Experimental results

composition, source, unit cell
YbRh1.57Co0.43Si2 (I4/mmm), experimental, "a = 3.984 Å, c = 9.816 Å"
Pr2NiO4 (P42/ncm), experimental, "a = 5.49 Å, c = 12.17 Å, 13.10 Å³ per atom"